Consider BiGdO₃, which has an energy gap of 2.25 eV. Bi₄Rh is a metal (Eg = 0 eV).